Cs₄PbBr₆
Band gap: 3.9 eV

BiOBr0.625I0.375
Band gap: 1.84 eV

Pb3.0SBr2.6I1.5
Band gap: 2.33 eV

NaBr
Band gap: 7.5 eV

CsPb₂Br₅
Band gap: 3.4 eV

Rb₃Sb₂Br₉
Band gap: 2.48 eV